For Sr2Sb2S3O2, the band gap is 2.44 eV.

Sr3GeOSe4 is a wide-gap material with a band gap of 3.52 eV.

It takes about 3.81 eV to lift an electron across the band gap of SrSe.

SrS is known to have a band gap of 4.1 eV.

Take the band gap of Sr2ZnSn2OS6 to be around 3.52 eV.

SrPt4Ge12 has a band gap of 0 eV. It is a metal.

It takes around 2.96 eV to lift an electron across the band gap of Sr2V2Se3O13.

SrNb2O6 has a wider band gap (4.18 eV) than SrCuSF (3.1 eV).

SrIr2 has no band gap: it is a metal.